| Crystal | $E_g$ (eV) |
|---|---|
| Co₂MnGe | 0 |
| YCo₂ | 0 |
| UCo₂Ge₂ | 0 |
| Co₄Sc₅Si₁₀ | 0 |